Experimental results

Task: give the experimental result for Ba5Tm8Zn4O21 (I4/m).
Answer: unit cell a = 13.652 Å, c = 5.664 Å, 13.89 Å³ per atom

Task: give the experimental result for Zn0.7Fe0.3Cu2GeSe4 (I-42m).
Answer: unit cell a = 5.608 Å, c = 11.094 Å

Q: What unit cell has been measured for Mo5Si3 (I4/mcm, powder, tetragonal D8m (W5Si3 type), 300 K)?
A: a = 9.648 Å, c = 4.903 Å.

Task: give the experimental result for Mn0.9W0.1CoGe (P63/mmc, 295 K).
Answer: unit cell a = 4.079 Å, c = 5.292 Å

Q: What unit cell has been measured for NdFeO3 (Pnma, 293 K)?
A: a = 5.589 Å, b = 7.762 Å, c = 5.449 Å, 11.82 Å³ per atom.

Task: give the experimental result for V0.87CoSb (F-43m).
Answer: unit cell a = 5.806 Å

Q: What unit cell has been measured for Mn3Cu0.85In0.15N0.87 (Pm-3m, 295 K)?
A: a = 3.916 Å.

Q: What unit cell has been measured for Cs2PbCl6 (Fm-3m)?
A: a = 10.415 Å.

Task: give the experimental result for Ba2CuTeO6 (I4/m).
Answer: unit cell a = 5.59 Å, c = 8.643 Å, 13.50 Å³ per atom

Q: What unit cell has been measured for ZrGeTe (P4/nmm)?
A: a = 3.83 Å, c = 8.6 Å.

Q: What unit cell has been measured for SrPbO3 (Pnma, powder)?
A: a = 5.954 Å.

Task: give the experimental result for GaP (P63mc, nanostructure).
Answer: unit cell a = 3.839 Å, c = 6.34 Å

Task: give the experimental result for HoFeC2 (Amm2, polycrystal).
Answer: unit cell a = 3.561 Å, b = 4.548 Å, c = 5.982 Å

Q: What unit cell has been measured for NaPrP2S6 (P21/c, 298 K)?
A: 22.27 Å³ per atom.

Q: What unit cell has been measured for Ba0.999Eu0.001ClI (Pnma)?
A: a = 8.483 Å, b = 4.952 Å, c = 9.614 Å.

Q: What unit cell has been measured for K2Cu3As4O12 (C2/m)?
A: 13.99 Å³ per atom.

Task: give the experimental result for C4H4OS (P-1, 293 K).
Answer: unit cell 10.90 Å³ per atom

Task: give the experimental result for NH13HgC6O2Se (P21, 293 K).
Answer: unit cell 11.13 Å³ per atom

Q: What unit cell has been measured for Sb2Te3 (R-3m)?
A: c = 30.428 Å.

Task: give the experimental result for LiPd2Ge (Fm-3m, powder, Heusler L21, 300 K).
Answer: unit cell a = 6.008 Å

Task: give the experimental result for LaOs2Si2 (I4/mmm).
Answer: unit cell c = 10.061 Å

Q: What unit cell has been measured for Cu0.55Ga0.545Ge0.455S2 (I-42d)?
A: a = 5.315 Å, c = 10.114 Å.

Q: What unit cell has been measured for P3Pb5ClO12 (P63/m)?
A: a = 9.976 Å, c = 7.351 Å, 15.09 Å³ per atom.

Task: give the experimental result for KGaO2 (Pbca).
Answer: unit cell a = 5.51 Å, b = 11.07 Å, c = 15.81 Å, 15.07 Å³ per atom

Q: What unit cell has been measured for NiF2 (P42/mnm)?
A: a = 4.65 Å, c = 3.084 Å, 11.11 Å³ per atom.

Task: give the experimental result for NdCoAsO (P4/nmm, powder, tetragonal ZrCuSiAs type, 300 K).
Answer: unit cell a = 3.984 Å, c = 8.333 Å

Task: give the experimental result for Zn3P4H20C4N2O12 (C2/c, 296 K).
Answer: unit cell 10.97 Å³ per atom

Q: What unit cell has been measured for ZnP2H8C3O6 (P21/c, 100 K)?
A: 9.81 Å³ per atom.

Task: give the experimental result for C5H5O3N5S (P21/c, 293 K).
Answer: unit cell 10.94 Å³ per atom

Q: What unit cell has been measured for CsC2S2NO4F6 (C2/c)?
A: 16.60 Å³ per atom.

Q: What unit cell has been measured for MgB4 (Pnma)?
A: a = 5.464 Å, b = 4.428 Å, c = 7.472 Å, 9.04 Å³ per atom.

Q: What unit cell has been measured for Cd4Cu7As (Pnnm, 293 K)?
A: a = 7.125 Å, b = 9.883 Å, c = 5.09 Å, 14.93 Å³ per atom.